With a band gap of 1.78 eV, Bi₄BrI₃O₄ is a semiconductor.

Mo₆I₂S₆ is a metal, with no band gap.

The accepted value for the band gap of Bi₄ClI₃O₄ is about 1.81 eV.

The band gap in TlSn₂I₅ amounts to approximately 2.14 eV.